Consider C10H8, which has a bandgap of 5.0 eV. The bandgap in C16H24Br2Cl2CuN2 amounts to approximately 2.09 eV. How wide is the bandgap in Mn2As4H32S16N8? It's about 2.31 eV. The bandgap of LuH2 is 0 eV, as it is metallic. The bandgap of RbH3(SeO3)2 is 4.84 eV. It takes approximately 3.1 eV to lift an electron across the bandgap of Ba1.724H2.447Cl. With a bandgap of approximately 0.94 eV, Ca5Bi2(NH)2 is a semiconductor. Consider Si6O3H6, which has a bandgap of around 2.6 eV. The bandgap in H2O amounts to 7.4 eV. The bandgap of TiH2 is 0 eV, as it is metallic.